Table 6. Bandgap of some solids
Material	E_g (eV)
Sr2TiO3F2	3.36
La5Ti2AgS5O7	2.2
Bi2Ti4O11	3.24
Sr0.97La0.03TiO3	3.12